Another example is SrGeO3 (Pm-3m), with a band gap of 2.7 eV. How wide is the band gap in Cd4GeS6? It's 2.52 eV. The band gap is 4.43 eV in In2Ge2O7, against 1.45 eV in Cu2CdGeS0.8Se3.2.